Experimental results

Experiment gives Ti0.63Mg0.37N (Fm-3m, rock salt) a unit cell of a = 4.257 Å. Experiment gives N2H10NiC4O5 (C2/c, 295 K) a unit cell of 8.51 Å³ per atom.